Q: What birefringence has been measured for BN (P63/mmc, at 250 nm, hexagonal layered (hBN), optically negative)?
A: 0.9.